Reported measurements

formula, source, unit cell
SrAgP (P63/mmc), experimental, "a = 4.41 Å, c = 8.23 Å, 23.1 Å³ per atom"
"C3H7O2N (P212121, 60 K)", experimental, "a = 5.79 Å, b = 5.94 Å, c = 12.26 Å, 8.1 Å³ per atom"